CuFeS2 exhibits a band gap of 0.53 eV.

The band gap of SmFe4P12 is 0 eV, as it is metallic.

FeZnMo3O8 exhibits a band gap of 1.2 eV.

The band gap of CeFe9Si4 is 0 eV, as it is metallic.

Fe2B2O5 is known to have a band gap of approximately 3.6 eV.

Fe2TiO4 has a 2.12 eV band gap.

Consider BaZr0.84Fe0.16O3, which has a band gap of 3.0 eV.

Consider Cs2NaFeCl6, which has a band gap of 2.07 eV.

Er2Fe3Si5 has no band gap: it is a metal.

FeP4 is a narrow-gap material whose band gap is around 0.32 eV.